E_g(GaP0.8As0.2) = 2.2 eV.

For Ag3AsO4, E_g = 1.55 eV.